The bandgap is 0 eV for CePt3Si, 0.1 eV for platinum diantimonide, 0 eV for PtCo, 0 eV for LaPt5, 0 eV for Bi2Pt, 0.95 eV for platinum disulfide, 0 eV for Tl2Pt3, 0 eV for UPt3, 0 eV for U2PtC2 and 0 eV for Ge12Pt4Th.